Values from experiment

- MnTe (P63/mmc, hexagonal NiAs-type (alpha-MnTe)): magnetic order (experimental) antiferromagnetic
- FeCo (Pm-3m): magnetic order (experimental) ferromagnetic
- DyBiPt (F-43m, in a type-II pattern, at 0.12 K, by neutron diffraction, on a single crystal): magnetic order (experimental) antiferromagnetic
- CeSbTe (P4/nmm, powder, tetragonal ZrSiS type, 1.5 K): magnetic order (experimental) antiferromagnetic
- Dy0.5Y0.5MnO3 (P63cm, hexagonal manganite, 1.6 K): magnetic order (experimental) ferrimagnetic
- BaPr2MnS5 (I4/mcm, of the Mn moments, down to 2 K, by magnetic susceptibility and specific heat, on a polycrystal, for Mn): magnetic order (experimental) antiferromagnetic
- PrRh6Ge4 (P-6m2, down to 0.4 K, by magnetisation, resistivity and heat capacity, on a single crystal): magnetic order (experimental) none
- DyGa (Cmcm, at 3 K, by neutron diffraction): magnetic order (experimental) ferromagnetic
- TbFe2Ge2 (I4/mmm, of the Tb moments, down to 1.8 K, by magnetisation and heat capacity, on a single crystal, for Tb): magnetic order (experimental) antiferromagnetic
- Ba2NdMoO6 (C2/m, with both Nd and Mo moments ordered, at low temperature): magnetic order (experimental) antiferromagnetic
- CeP (Fm-3m, with ferromagnetic planes that alternate along a cubic axis, at low temperature): magnetic order (experimental) antiferromagnetic
- GePrRu (P4/nmm, of the Pr moments, with ferromagnetic layers coupled antiferromagnetically along c, by neutron diffraction, at low temperature, for Pr): magnetic order (experimental) antiferromagnetic
- Mn3N2 (I4/mmm): magnetic order (experimental) antiferromagnetic
- ErFeO3 (Pnma, orthorhombic distorted perovskite): magnetic order (experimental) antiferromagnetic
- SmAlGe (I41md, LaPtSi-type tetragonal): magnetic order (experimental) antiferromagnetic
- Zr0.7Nb0.3Fe2 (Fd-3m, cubic MgCu2-type Laves, 10 K): magnetic order (experimental) ferromagnetic
- GdPt (Pnma, at 2 K, by magnetisation and heat capacity, on a composite that is mostly GdPtIn): magnetic order (experimental) ferromagnetic
- HoPdBi (F-43m, half-Heusler, MgAgAs-type, 1.6 K): magnetic order (experimental) antiferromagnetic
- Fe2O6Sr3 (I4/mmm, by neutron diffraction, on a single crystal): magnetic order (experimental) antiferromagnetic
- Co2TiAl (Fm-3m, at 1.8 K, from magnetisation curves, on an annealed ingot): magnetic order (experimental) ferromagnetic
- Cr1.5Pt4.5P (P4/mmm, tetragonal 1-5-1 layered structure): magnetic order (experimental) ferromagnetic
- Fe5PB2 (I4/mcm, at 2 K, by magnetometry, on a single crystal): magnetic order (experimental) ferromagnetic
- Th7Ni3 (P63mc, from the magnetic susceptibility): magnetic order (experimental) none
- Al12Dy3Ru4 (P63/mmc, of the Dy moments, for Dy): magnetic order (experimental) antiferromagnetic
- Sr3NiIrO6 (R-3c, with k = (0, 0, 1), at 2 K, by neutron diffraction, on a powder): magnetic order (experimental) antiferromagnetic
- UTeP (I4/mmm, down to 4.2 K, by magnetic measurements, on single crystals and powders): magnetic order (experimental) ferromagnetic
- KCuF3 (I4/mcm, in an A-type pattern, at low temperature): magnetic order (experimental) antiferromagnetic
- FeMnCoCrAl (Im-3m, BCC solid solution, 300 K): magnetic order (experimental) ferromagnetic
- EuAgMg (Pnma, orthorhombic TiNiSi type): magnetic order (experimental) ferromagnetic
- BaNi2P2 (I4/mmm, from 4 to 300 K, by vibrating-sample magnetometry, on a polycrystal): magnetic order (experimental) none
- EuAgP (P63/mmc, from the magnetic susceptibility): magnetic order (experimental) ferromagnetic
- PrNi2B2C (I4/mmm, of the Pr moments, k = (0, 0, 1), at low temperature, for Pr): magnetic order (experimental) antiferromagnetic